[experimental] TiB1.97 (P6/mmm): bulk modulus = 248 GPa
[experimental] HgF2 (Fm-3m, powder): bulk modulus = 94 GPa
[experimental] P3N5 (Imm2, powder): bulk modulus = 116 GPa